The band gap of yttrium aluminum borate (YAl3(BO3)4) is 7.5 eV. Consider Cs2NaY0.997Ce0.003Br6, which has a band gap of around 6.16 eV. Re2Y is a metal, with no band gap. For YSeBO2, the band gap is 3.45 eV. YTaN2O is known to have a band gap of approximately 2.1 eV. Ir2Y is a metal, with no band gap.